Band gap
- Rb7NbAs4: 1.8 eV
- Rb3Bi2Br9: 2.62 eV
- rubidium fluoride: 10.3 eV
- RbCuTeS3: 1.95 eV